Take the bandgap of Sr2ZnGe2OS6 to be about 3.3 eV.

The bandgap of Zn5In2S8 is 2.84 eV.

For zinc tantalate (ZnTa2O6), the bandgap is approximately 4.36 eV.

How wide is the bandgap in Zn2In2O5? It's about 2.9 eV.

How wide is the bandgap in zinc aluminum selenide? It's 3.5 eV.

Another example is KZn2BO3Br2, with a bandgap of about 5.93 eV.

The valence and conduction bands of ZnLu2S4 are separated by 3.7 eV.

Another example is zinc tin antimonide (ZnSnSb2), with a bandgap of around 0.4 eV.

V2Zn3O8 exhibits a bandgap of around 2.96 eV.

What is the bandgap of Sr(ZnGe)2? It has none, as it is a metal.